Values from experiment

Measurements on CuBi0.96Pb0.04TeO (P4/nmm) yield a unit cell of a = 4.047 Å, c = 9.562 Å.
Measurements on Mn3As (Cmcm) yield a unit cell of b = 16.29 Å.
Measurements on C8H6BrN3O2 (P-1, 298 K) yield a unit cell of 11.27 Å³ per atom.
Measurements on Zr6Ni20P13 (P-6) yield a unit cell of a = 12.485 Å, c = 3.622 Å, 12.54 Å³ per atom.